compound, source, unit cell
Li3BN2 (P42/mnm), experimental, "a = 4.644 Å, c = 5.259 Å, 9.45 Å³ per atom"
"C11H4F3NO4S (P-1, 200 K)", experimental, a = 6.212 Å
"Ca2Eu8(SiO4)6O2 (P63/m, powder, hexagonal oxyapatite, 295 K)", experimental, "a = 9.441 Å, c = 6.918 Å"
BaZnO2 (P3121), experimental, "a = 5.886 Å, c = 6.734 Å, 16.84 Å³ per atom"